Energy gap
- Nb6Sn5: 0 eV
- HgEuSnS4: 2.14 eV
- BaSn3: 0 eV
- Cu2MgSn3S8: 1.65 eV
- CdSnAs2: 0.26 eV
- SnMo6Se8: 0 eV
- Ti(SnO2)2: 1.5 eV
- Cs2Sn2Br3I3: 1.56 eV
- Li2SnS3: 2.38 eV
- Pd2Sn: 0 eV